The band gap in KPb₂C₂O₆F amounts to about 3.9 eV. PbSb has no band gap: it is a metal.